| Crystal | $E_g$ (eV) |
|---|---|
| UB2 | 0 |
| U3Cu3Sn4 | 0 |
| URhSi | 0 |
| UPt4Ir | 0 |
| URu4B4 | 0 |
| UCoGa | 0 |
| UB12 | 0 |
| UPtGa5 | 0 |
| UBi2 | 0 |
| UO3 | 2.3 |